Some typical values of the band gap are 3.1 eV for Ba1.764H2.529I, 2.49 eV for BaAu₂S₂, 2.7 eV for BaSF, 2.17 eV for BaHfN₂, 0 eV for Ba₂N and 3.58 eV for Ba0.75Sr1.25ZnWO6.